Experimental results

According to lab measurements, Sr3V1.9Mo0.1O8.05 (R-3m, 295 K) has a unit cell of a = 5.635 Å, c = 20.086 Å.
According to lab measurements, C2SO4F4 (P21/c, 150 K) has a unit cell of 13.80 Å³ per atom.
According to lab measurements, Li5AlO4 (Pmmn) has a unit cell of a = 6.305 Å, b = 6.424 Å, c = 4.623 Å, 9.36 Å³ per atom.
In the laboratory, Nd2Te3 (Pnma, 153 K) shows a unit cell of a = 12.186 Å, b = 4.387 Å, c = 11.869 Å, 31.72 Å³ per atom.
In the laboratory, Zr0.3Hf0.7NiSn (F-43m) shows a unit cell of a = 6.094 Å.
In the laboratory, SnH5C2PO3 (Cc, 293 K) shows a unit cell of 11.57 Å³ per atom.
In the laboratory, C5H2N2S2 (P21/c, 291 K) shows a unit cell of 13.06 Å³ per atom.
According to lab measurements, Zn4B6SeO12 (I-43m, 40 K) has a unit cell of a = 7.681 Å, 9.85 Å³ per atom.